{"formula": "LiF (Fm-3m, an estimate from experimental data aided by calculation)", "source": "measured", "exciton binding [eV]": 1.6}
{"formula": "AgCl (Fm-3m, roughly, for the indirect exciton)", "source": "measured", "exciton binding [eV]": 0.04}
{"formula": "Ga2O3 (C2/m, by spectroscopic ellipsometry, on a single crystal)", "source": "measured", "exciton binding [eV]": 0.12}
{"formula": "TiO2 (I41/amd, for the direct exciton, relative to the direct gap, at 20 K, by photoemission and ellipsometry, on an n-doped single crystal)", "source": "measured", "exciton binding [eV]": 0.18}
{"formula": "LaCuSO (P4/nmm, roughly, by optical spectroscopy, on an epitaxial film)", "source": "measured", "exciton binding [eV]": 0.05}
{"formula": "NaI (Fm-3m, at 80 K)", "source": "measured", "exciton binding [eV]": 0.24}